C38H16O4 (P-1, film, UV-vis absorption onset) by measurement -> optical gap 2.1 eV
MoSe2 (P63/mmc, film, 1 layer, A exciton in transmission, 0 K) by measurement -> optical gap 1.6 eV
PbBr2 (Pnma, two-photon excitation spectroscopy, 8 K) by measurement -> optical gap 3.9 eV
Sb2PbO6 (P-31m, taking the edge as indirect, at an unstated temperature, by diffuse reflectance, on a powder) by measurement -> optical gap 3.5 eV
EuC4O4 (I41/amd, powder, SrADC type, tetragonal, diffuse reflectance) by measurement -> optical gap 2.6 eV